Laboratory data

Al2O3 (C2/m, powder): Slope da/dx of the lattice constant a of monoclinic (AlxGa1-x)2O3 with the Al cation fraction x, from a linear fit on the Ga-rich side; negative means a shrinks as Al replaces Ga, and so grows as Ga replaces Al | measured | value -0.42 A per unit Al fraction x